Experimental results

[lab-measured] SiNi (P213, powder): Volume per atom of NiSi in the FeSi-type P213 phase at ambient pressure and room temperature (the MnP-type Pnma phase has 12.1499 A^3 per atom): value = 11.429 A^3/atom